Values from experiment

[experimental] InP (F-43m): Relative increase of the relaxed cubic lattice constant over that of InP when about 2.4% of the P atoms are replaced by Bi (positive: the lattice expands), from an epitaxial layer's mismatch assuming InP's Poisson ratio: value = 0.24 %
[experimental] FeGe (P6/mmm): Average in-plane lattice distortion of FeGe at 110-115 K in the A-type antiferromagnetic state, as difference over sum of {200} spacings that are equal in the hexagonal paramagnet (0.02% for d(200) over d(020), 0.04% for d(2-20) over d(200)): value = 0.03 %